| Compound | Eg (eV) |
|---|---|
| Li0.2Na0.8AsSe2 | 1.57 |
| LiBa2GaS4 | 3.54 |
| LiAlSe2 | 3.6 |
| LiInTe2 | 1.5 |
| LiI | 6.1 |
| LiNb0.55Ta0.45O3 | 3.97 |
| Li2Mg2Ge2S6 | 3.18 |
| LiGaSe2 | 3.57 |
| LiTaO3 | 4.7 |
| Li3GaN2 | 4.15 |